It takes 2.07 eV to lift an electron across the band gap of RbPbPSe4. Cs2HgSe2 has a band gap of around 2.9 eV. It takes 1.4 eV to lift an electron across the band gap of AgGa0.5In0.5Se2. Tl2HgGeSe4 has a band gap of about 1.28 eV. The valence and conduction bands of Cs2CdSn3Se8 are separated by 2.16 eV. What is the band gap of Nb2PdSe5? It has none, as it is a metal. The band gap is 2.9 eV in Na2ZnSe2, against 2.66 eV in Zn0.97Cd0.03Se. For CuGaS1.5Se0.5, the band gap is about 2.29 eV. Bi2Te2Se is a narrow-gap material whose band gap is 0.3 eV.